## Ta9Pb12O20F29 (I4/m)
Measured results
unit cell: a = 22.895 Å, c = 3.92 Å, 14.68 Å³ per atom

## Hf5Ge3 (P63/mcm, polycrystal)
Measured results
unit cell: a = 7.865 Å

## TbRh2Si2 (I4/mmm)
Measured results
unit cell: a = 4.037 Å, c = 9.95 Å

## La2MgPtO6 (P21/c)
Measured results
unit cell: a = 5.592 Å, b = 5.628 Å